ZnSnP2 (chalcopyrite)
Bandgap: 1.66 eV

ZnP2 (P41212)
Bandgap: 2.21 eV

ZnO
Bandgap: 3.35 eV

ZnBaOS
Bandgap: 3.9 eV